KSrCO3F is characterized by a gap of approximately 6.36 eV. K3WO3F3 is characterized by a gap of around 4.3 eV. It takes 4.0 eV to lift an electron across the gap of K3Ta3B2O12. Going from K2ZnTe2 to KLaTiO4, the gap rises from 3.0 eV to 4.09 eV. KSr4B3O9 exhibits a gap of 3.91 eV.